composition	elastic constant C13 (lab-measured) [GPa]
NdGaO3 (Pnma, 77 K)	155.2
Bi2Te3 (R-3m, 280 K)	27